Eg(AgMnO₂) = 1.43 eV.

Calcium gadolinium aluminum oxide is a wide-gap material whose band gap is 4.5 eV.

Take the band gap of silver orthoperiodate to be about 1.4 eV.

Lithium iodate (LiIO₃) has a 4.37 eV band gap.

BiMnVO₅ has a 1.8 eV band gap.

The band gap in gallium orthophosphate (GaPO₄) amounts to 7.1 eV.